Forbidden gap
- Y4Si3S12: 2.5 eV
- GaS0.37Se0.63: 2.24 eV
- In2FeS3.6Se0.4: 1.33 eV
- Na2ZnGe2S6: 3.25 eV
- ZrSiS: 0 eV
- CeS: 0 eV